BaNb2O6 has a wider band gap (3.77 eV) than Ba0.5Sr0.5Nb2O6 (3.4 eV).

Na0.5Bi2.5Nb2O9 is known to have a band gap of about 3.46 eV.

With a band gap of 1.3 eV, CuNb3O8 is a semiconductor.